Ga2SeTe2 exhibits a band gap of 1.27 eV. $E_g$(Hg3Te2Cl2) = 2.63 eV. For AuTeI, $E_g$ = 0.9 eV. The valence and conduction bands of Cu0.68Ag0.3InTe2 are separated by around 0.9 eV. Tl2InGaTe4 possesses a band gap of around 0.88 eV. For CsCdInTe3, the band gap is around 1.78 eV.